LaVO3
Band-gap energy: 1.1 eV

La3Ge2S8I
Band-gap energy: 3.1 eV

LaOBr
Band-gap energy: 5.35 eV

LaBS3
Band-gap energy: 3.18 eV